{"formula": "VPd3 (I4/mmm, from the experimental phase diagram)", "source": "lab-measured", "order-disorder temperature [K]": 1090}